The band gap is 4.65 eV in lithium orthotantalate, against 0.11 eV in lithium ruthenate.

It takes about 2.18 eV to lift an electron across the band gap of Li2BaSnSe4.

BiLi is a metal ($E_g$ = 0 eV).